Some typical values of the band gap are 2.36 eV for cesium antimony bromide (Cs₃Sb₂Br₉), 2.91 eV for Cs₂Ga₂S₅, 3.9 eV for cesium chlorostannate, 2.05 eV for Cs(SbS₂)₂, 2.16 eV for cesium chloroplatinate (Cs₂PtCl₆), 1.78 eV for CsInSn₂Se₆, 2.11 eV for Cs3(Sb0.43Bi0.57)2Br9, 3.7 eV for Cs₂Nb₄O₁₁, 7.3 eV for cesium bromide (CsBr) and 2.08 eV for CsPbPSe₄.